Ba3S(GeOS3)
Band-gap energy: 3.63 eV

Ba3GeO
Band-gap energy: 0.58 eV

Ba2Si5N8
Band-gap energy: 4.43 eV

BaLa2ZnO5
Band-gap energy: 4.7 eV